The band gap is 0 eV for LaIr2Si2 and 0.6 eV for Mn4Si7.